Cu₂SrSiS₄ has a bandgap of approximately 3.04 eV.

Lu₂Fe₃Si₅ is a metallic conductor, and has no bandgap.

The bandgap in Si₄P₄Ru amounts to 1.9 eV.

SmCo₉Si₄ has no bandgap: it is a metal.

SrSi₆N₈ has a wider bandgap (3.6 eV) than osmium disilicide (1.4 eV).

Cr₅Si₃ is a metal, with no bandgap.

For potassium hexafluorosilicate (K₂SiF₆), the bandgap is about 9.6 eV.

For LiGaSiS₄, the bandgap is around 4.11 eV.

For LaRhSi₂, the bandgap is zero.